For Nb₅SiB₂, the band gap is zero. Ba₂B₅O₉Cl ($E_g$ = 6.56 eV) is an insulator. NbB₂ has no band gap: it is a metal. FeB has no band gap: it is a metal.